Measured properties

As measured, LuNi0.98Co0.02Sb (F-43m, 295 K) is found to have a longitudinal speed of sound of 4.495 km/s. Tb (P63/mmc) was studied experimentally, and its longitudinal speed of sound equals 2.94 km/s. As measured, Fe3O4 (Fd-3m, 295 K) is found to have a longitudinal speed of sound of 7.371 km/s. Mg2Si0.49Sn0.5Bi0.01 (Fm-3m, 295 K) was studied experimentally, and its longitudinal speed of sound equals 5.91 km/s. Y2O3 (Ia-3, polycrystal, 99.99% dense) was studied experimentally, and its longitudinal speed of sound equals 6.876 km/s. As measured, MgAg0.97Sb (I-4c2, 98% dense) is found to have a longitudinal speed of sound of 3.556 km/s. AgInSe2 (I-42d, ceramic, tetragonal chalcopyrite) was studied experimentally, and its longitudinal speed of sound equals 3.296 km/s. As measured, H2 (P63/mmc, polycrystal, 4.2 K) is found to have a longitudinal speed of sound of 2.19 km/s.